Reported measurements

| composition | value [Mn fraction x of the metal atoms], measured |
|---|---|
| Cr2As (P4/nmm): Highest Mn fraction x in (Cr1-xMnx)2As at which the antiferromagnetic spin structure of pure Cr2As is kept (0 to 0.24); from x = 0.25 a different antiferromagnetic order, intermediate between those of Cr2As and Mn2As, takes over | 0.24 |